Bi2CrO6
Band-gap energy: 2.05 eV

CrSb
Band-gap energy: 0 eV

CrSi2
Band-gap energy: 0.35 eV

CrBr3
Band-gap energy: 1.48 eV

GdCrO3
Band-gap energy: 3.21 eV

CrSBr
Band-gap energy: 1.5 eV